Zn2NBr has a band gap of approximately 3.28 eV. Cs2SnI5.28Br0.72 (Eg = 1.29 eV) is a semiconductor. The conduction band of cesium palladium(IV) bromide lies 1.6 eV above its valence band. What is the band gap of sodium bromate (NaBrO3)? It is around 4.85 eV. The conduction band of Hg3Te2Br2 lies 2.7 eV above its valence band. BiBr0.5I0.5 is a narrow-gap material. Its band gap is approximately 0.1 eV.